The band gap is 2.23 eV for LaS0.108Se0.892F, 1.29 eV for RuS1.92, 2.15 eV for CaCe2S4 and 1.93 eV for EuErCuS3.